Experimental results

## PtO2 (P42/mnm, value, setting): Lattice constant b of PtO2 in the orthorhombic CaCl2-type phase (beta-PtO2, Pnnm), the distorted form of rutile: the longer of the two axes that are equal in rutile (absolute value, setting a < b)
Measured results
value: 4.537 A

## Hf (P63/mmc): Cubic lattice constant of the bcc (beta) phase that hcp Hf turns into at high temperature and ambient pressure; a high-temperature value that includes thermal expansion (temperature not stated)
Measured results
value: 3.615 A

## AlF3 (R-3c, powder, 295 K): Hexagonal lattice constant c when compressed to 39.1 GPa (12.4456 Å at zero pressure)
Measured results
value: 12.122 A

## BaTiO3 (Pm-3m, 300 K): Zr-Ba neighbour distance (±0.006 Å) in cubic BaTi1-xZrxO3 with 35% of the Ti replaced by Zr; it grows with Zr content
Measured results
value: 3.557 A

## NaFeF3 (Cmcm, along c): Lattice constant c of post-perovskite (Cmcm) NaFeF3 under a hydrostatic pressure of 12.0 GPa, measured on decompression; it is shorter than the 7.4587 A quoted for ambient pressure
Measured results
value: 7.12 A

## Ca(FeSi)2 (I4/mmm): Interlayer Si-Si bond length along c when all the Fe of CaFe2Si2 is replaced by Co (x = 1, CaCo2Si2); longer than the 2.555 A in CaFe2Si2
Measured results
value: 2.58 A

## InCuSe2 (I-42d): Measured (400) plane spacing (a/4) of chalcopyrite Cu0.9In0.9Mn0.2Se2, in which Mn replaces 10% of both Cu and In; up from 1.4445 Å in undoped CuInSe2
Measured results
value: 1.4483 A

## GeTe (R3m, powder, 295 K): In-plane lattice constant of the doubled hexagonal cell (twice the standard a) at room temperature with 40% of Ge replaced by Sn, up from 8.332 Å in undoped GeTe
Measured results
value: 8.58 A

## ZrO2 (Fm-3m): Lattice constant a of ZrO2 in the monoclinic P21/c structure at room temperature (the length itself, not a difference). The matching four-formula-unit fluorite cell has an edge of 5.09 A when high-temperature data are extrapolated to 0 K
Measured results
value: 5.15 A

## CoPdO2 (R-3m, along c, 300 K): Lattice constant c (hexagonal axes) under 9.9 GPa of hydrostatic pressure at room temperature, down about 0.9% from 17.768 A at ambient pressure
Measured results
value: 17.604 A

## Fe(SbS2)2 (Pnma): Length of the short chain axis (c in Pnam, b in standard Pnma) at 8.046 GPa hydrostatic pressure and room temperature, down from 3.7632 A at ambient pressure
Measured results
value: 3.6855 A

## FeSe2 (Pnnm, (Pnnm setting): Lattice constant a (Pnnm setting) of marcasite-type FeSe2 compressed by a quasi-hydrostatic (not uniaxial) pressure of 8.1 GPa at room temperature, down from 4.801 A at ambient pressure
Measured results
value: 4.698 A

## ReB2 (P63/mmc, powder, 298 K): Lattice constant c under a hydrostatic pressure of 8.6 GPa at 25 degC, measured on decompression (7.472 A at ambient pressure)
Measured results
value: 7.434 A

## TaAlO4 (C2/m): Lattice constant c of the orthorhombic Pbcn polymorph of AlTaO4 (alumotantite, 4 formula units per cell); the value for the Pbcn phase itself, not a difference from C2/m
Measured results
value: 4.775 A

## Sr3Ti2O7 (I4/mmm, film, 41 nm): Out-of-plane lattice constant c (absolute value, +/-0.05 A) of a 41 nm (001) Sr3Ti2O7 film grown epitaxially on (001) SrTiO3, which is almost lattice matched (nominal tensile misfit about +0.1%, estimated from the usual lattice constants); equal within error to the bulk 20.38 A that the source quotes
Measured results
value: 20.35 A

## Na2S (Fm-3m, powder): Lattice constant c of the high-pressure Ni2In-type phase of Na2S (P63/mmc, Z = 2), measured at 16.6 GPa and room temperature
Measured results
value: 5.856 A

## CdAs2 (I4122): P-P bond length in the helical pnictogen chain when all the As of CdAs2 is replaced by P (x = 1) with the I4122 CdAs2 structure kept (alpha'-CdP2)
Measured results
value: 2.2104 A

## GaN (P63mc): Axial lattice constant c of GaN with trace Ni (the same at 2.7e17 and 2.9e18 per cm3, under 0.01% of Ga sites), practically unchanged from 5.18495 A in undoped GaN
Measured results
value: 5.185 A

## K2UO4 (I4/mmm, powder, 295 K): Length of the four equatorial Np-O bonds when all the U in K2UO4 is replaced by Np (isostructural K2NpO4), at room temperature; the equatorial U-O bonds of K2UO4 are 2.166 A in the same study
Measured results
value: 2.149 A

## TaSe2 (P63/mmc, powder, 3 K): In-plane lattice constant a of TaSe2 in the octahedral 1T form (P-3m1 average cell) at 3 K, larger than in the trigonal prismatic 2H form
Measured results
value: 3.4703 A

## AgSbTe2 (P4/mmm, 293 K): Lattice constant c (hexagonal axes, three formula units per cell) of AgSbTe2 refined in the cation-ordered R-3m structure at 293 K, one of several ordered models that fit the X-ray data
Measured results
value: 21.016 A

## LiIO3 (P63): Displacement of a dilute Co2+ ion from the Li site it replaces in alpha-LiIO3, along the c (C3) axis; positive is towards the neighbouring charge-compensating Li vacancy (dominant centre B; uncertainty 0.01 A)
Measured results
value: 0.19 A

## InTe (I4/mcm, powder, 80 K): Mean distance from Se to its second shell, the four eight-coordinated In+ atoms, in InTe0.8Se0.2 (20% of Te replaced by Se) at 80 K; uncertainty 0.043 A
Measured results
value: 3.526 A

## BaTiO3 (R3m, film): Out-of-plane lattice spacing of the BaZrO3 layers in a (001) BaTiO3/BaZrO3 superlattice of period 6.6 nm (64% BaZrO3 by thickness) at room temperature; longer than bulk BaZrO3's 4.192 A because the layers are compressed in plane
Measured results
value: 4.24 A